SiBiTe3 is a narrow-gap material. Its band gap is around 0.25 eV.

Another example is BaFMgBi, with a band gap of approximately 0.9 eV.

Au2Bi is a metal, with no band gap.

E_g(Ba3Sn0.87Bi2.13Se8) = 0.79 eV.

For CuBi(WO4)2, the band gap is about 1.8 eV.

The valence and conduction bands of Cs3Bi0.8Sb1.2Br9 are separated by 2.45 eV.

Consider Bi2TeSe2, which has a band gap of 0.25 eV.

Bi2Pd has no band gap: it is a metal.

What is the band gap of Bi1.5Sb0.5Te1.7Se1.3? It is around 0.24 eV.

Bismuth telluride bromide (BiTeBr) is a semiconductor whose band gap is about 0.62 eV.